| Material | Bandgap (eV) |
|---|---|
| Sr0.95La0.05TiO3 | 3.02 |
| CsTi0.5W1.5O6 | 3.5 |
| TiSe2 | 0.08 |
| Ca3Ti2O7 | 3.94 |
| Ti0.77Ge0.23O2 | 3.03 |
| ZrTiO4 | 3.65 |